Ga1.8In0.2O3
Gap: 4.36 eV

Ag2CO3
Gap: 2.5 eV